Reported measurements

composition, source, formation enthalpy [kJ/mol]
"Cu2SO5 (C2/m, powder, 298.15 K)", experimental, -917
"SrSO4 (Pnma, at 298 K)", experimental, -1450
"SmF3 (Pnma, 298.15 K)", experimental, -1669
"HgSe (F-43m, 298 K)", experimental, -46
"Hf5Ga3 (P63/mcm, give or take 0.022, by direct synthesis calorimetry)", experimental, -360
"Li3Bi (Fm-3m, 298 K)", experimental, -230
"UAs (Fm-3m, 298.15 K)", experimental, -234.3
"Cs2NaYCl6 (Fm-3m, ideal cryolite (elpasolite), cubic, 298 K)", experimental, -2400